Cu0.55Ag0.4InTe2 (Eg = 0.89 eV) is a semiconductor.

LaAg has a band gap of 0 eV. It is a metal.

The band gap of silver(I) fluoride (AgF) is 2.8 eV.

Consider AgGa0.5In0.5Se2, which has a band gap of 1.4 eV.

Consider AgCd2GaSe4, which has a band gap of about 1.7 eV.

AgRhO2 exhibits a band gap of 1.7 eV.